Table 2. Gap of some solids
Material	$E_g$ (eV)
Th₃N₄	1.7
Y₄AlSiNO₈	4.56
Cr₂N	0
Ca₃N₂	1.55